Li2CoSnS4 is a semiconductor. Its band gap is 2.42 eV. NaMo6S8 is a metal ($E_g$ = 0 eV). The conduction band of HfS1.6Se0.4 lies about 1.73 eV above its valence band. PbSnS2 is a semiconductor. Its band gap is 1.05 eV.